Ba₃Ir₄Ge₁₆ has no band gap: it is a metal.

Ba₂AlSbS₅ is characterized by a band gap of approximately 2.57 eV.

Ba1.8H2.6I has a 3.1 eV band gap.

Cu₂BaSnS₄ has a wider band gap (1.95 eV) than Ba₃SiO (0.62 eV).

E_g(Ba3Sn0.87Bi2.13Se8) = 0.79 eV.